The band gap in Cu0.645Ga0.615Ge0.38S2 amounts to 2.28 eV.

The band gap of In0.4Ga1.6HgSe4 (1.99 eV) is narrower than that of Cs2Ga2S5 (2.91 eV).

PuGa3 has a band gap of 0 eV. It is a metal.

Nb3Ga has no band gap: it is a metal.

What is the band gap of CaGa2S4? It is 4.2 eV.